SrSn4 is a metal ($E_g$ = 0 eV). Li2CoSnS4 exhibits a bandgap of about 2.42 eV. Gd2Sn2O7 possesses a bandgap of approximately 4.9 eV. For PbSnS3, $E_g$ = 1.05 eV. CaSnN2 is a semiconductor with a bandgap of 2.3 eV. SnTaS2 has a bandgap of 0 eV. It is a metal.